CuAl0.75Ga0.25O2's energy gap is around 3.17 eV.

It takes approximately 0.15 eV to lift an electron across the energy gap of V4O7.

$E_g$(Pr3WO6Cl3) = 3.34 eV.

Take the energy gap of BiMnO3 to be 0.9 eV.